Laboratory data

LaFe12B6 (R-3m) was studied experimentally, and its Néel temperature equals 36 K.
HoCrO3 (Pnma, roughly, of the Cr moments, by specific heat, on a polycrystal, for Cr) was studied experimentally, and its Néel temperature equals 142 K.
DyMnO3 (Pnma, roughly, of the Mn moments, by heat capacity, on a single crystal, for Mn) was studied experimentally, and its Néel temperature equals 39 K.
PrH2 (Fm-3m, by electrical resistivity) was studied experimentally, and its Néel temperature equals 3.35 K.
CeRhSi3 (I4mm, of the Ce moments, from the heat capacity, on a single crystal, for Ce) was studied experimentally, and its Néel temperature equals 1.6 K.
Ba2YRuO6 (Fm-3m) was studied experimentally, and its Néel temperature equals 36 K.
As measured, CuBr2 (C2/m, by heat capacity, on crystalline flakes) is found to have a Néel temperature of 73.5 K.
LaFe4Cu3O12 (Im-3, of the Fe moments, together with a charge transfer between Cu and Fe, for Fe) was studied experimentally, and its Néel temperature equals 393 K.
Ni3B2O6 (Pnnm, by magnetisation measurements, on a single crystal) was studied experimentally, and its Néel temperature equals 46 K.
As measured, PrZnPO (R-3m, by magnetic susceptibility) is found to have a Néel temperature of 2.2 K.
As measured, UGa5Ni (P4/mmm, of the U moments, for U) is found to have a Néel temperature of 86 K.
Mn4Nb2O9 (P-3c1, by magnetometry, on a single crystal) was studied experimentally, and its Néel temperature equals 108.4 K.
As measured, Ir2NdSi2 (I4/mmm, of the Nd moments, for Nd) is found to have a Néel temperature of 33 K.
MnTiO3 (R-3, by magnetic susceptibility and heat capacity) was studied experimentally, and its Néel temperature equals 64 K.
As measured, V6O13 (Pc, roughly, by magnetic susceptibility, on single crystals) is found to have a Néel temperature of 55 K.
Ag2FeKO8V2 (P-3, roughly, by thermodynamic measurements) was studied experimentally, and its Néel temperature equals 3 K.